Some typical values of the forbidden gap are 1.29 eV for SrCd₂P₂ and 2.7 eV for SrGeO₃ (Pm-3m).